Bandgap
- KBr: 7.4 eV
- Cs3Bi2Br9: 2.54 eV
- RbSn2Br5: 3.08 eV
- Pb3Se2Br2: 1.48 eV
- CsSn0.28Ge0.72Br3: 2.3 eV
- H4Pb3C4Br4O4: 3.71 eV